The band gap is 3.6 eV in zinc hydroxyfluoride (Zn(OH)F), against 3.16 eV in Ti0.997V0.003O2.